Laboratory data

formula	unit cell (measured)
Tm2CuTe2(SO7)2 (P-1, 298 K)	a = 5.15 Å, b = 7.8 Å, c = 8.08 Å
Rb2MnP2S6 (P21/c, 293 K)	25.8 Å³ per atom
MgCo2O4 (Fd-3m, nanostructure)	a = 8.12 Å
ZrSiO4 (I41/amd, powder)	a = 6.6 Å, c = 6 Å
Sr2CoMoO6 (I4/m, powder, 295 K)	a = 5.56 Å, c = 7.95 Å
Ca2PI (R-3m)	c = 22.19 Å
Mg2SiO4 (Pnma)	a = 10.19 Å, b = 5.98 Å, c = 4.75 Å, 10.3 Å³ per atom
EuMnAsF (P4/nmm, 293 K)	a = 4.12 Å, c = 9.08 Å, 19.3 Å³ per atom
NbSe2Br2 (P-1, 293 K)	26.1 Å³ per atom
AlAsO4 (P42/mnm)	a = 4.36 Å, c = 2.81 Å
RbC10 (Im-3)	a = 11.54 Å, 11.6 Å³ per atom
Ba2BiSbO6 (C2/m)	15.5 Å³ per atom